Cs₂HgSn₃S₈ is a semiconductor whose bandgap is approximately 2.72 eV. In1.6Ga0.4HgSe4 (Eg = 1.69 eV) is a semiconductor. The bandgap in Ba2Hf0.96Zr1.04S6 amounts to about 1.92 eV. What is the bandgap of HfS1.2Se0.8? It is about 1.66 eV. HfZr₂ is a metal, with no bandgap. GaHf₂ is a metallic conductor, and has no bandgap. HfRh₃ is a metal, with no bandgap. For KHfCuS₃, the bandgap is 1.7 eV. The accepted value for the bandgap of Hf₃Fe(CuS₄)₂ is about 0.22 eV. Hf0.3Ti0.7Se2 has a bandgap of approximately 0.1 eV.